CsTaGeS5
Band gap: 1.99 eV

LiCu3TiS4
Band gap: 2.23 eV

RbSnAsS5
Band gap: 2.07 eV

K2Ag2SnS4
Band gap: 2.66 eV

TlBiS2
Band gap: 0.4 eV

Zr0.2Ti0.8S3
Band gap: 1.19 eV

SnS0.83Se1.17
Band gap: 1.53 eV

Na3PS4
Band gap: 4.05 eV

BaCu3InS4
Band gap: 2.02 eV

CuBS2
Band gap: 3.61 eV